Values from experiment

GeH16C6N2Cl2 (P21/c, 120 K) by measurement -> unit cell 10.1 Å³ per atom
V2AgP2O10 (P21/c) by measurement -> unit cell 12.1 Å³ per atom
Ba3NaIrO6 (R-3c) by measurement -> unit cell a = 10.13 Å, c = 11.9 Å
CsTiF4 (P4/nmm) by measurement -> unit cell a = 7.9 Å, c = 6.51 Å, 16.9 Å³ per atom
Cr1.76Mo0.24B (I4/mcm) by measurement -> unit cell a = 5.21 Å, c = 4.35 Å
CsYb3F10 (P63mc) by measurement -> unit cell a = 8 Å, c = 17.08 Å, 16.9 Å³ per atom
TiCdO3 (R-3) by measurement -> unit cell a = 5.25 Å, c = 14.91 Å, 11.9 Å³ per atom
B2O3 (Cmc21, powder) by measurement -> unit cell c = 4.13 Å
DyNiGe (Pnma, 293 K) by measurement -> unit cell b = 4.27 Å
CaGaN (P4/nmm) by measurement -> unit cell a = 3.57 Å, c = 7.56 Å, 16.1 Å³ per atom
La2Ti3CoO10 (I4/mmm) by measurement -> unit cell a = 3.81 Å, c = 27.57 Å
La3Ni2O7 (Cmcm) by measurement -> unit cell a = 20.52 Å, b = 5.45 Å, c = 5.39 Å, 12.6 Å³ per atom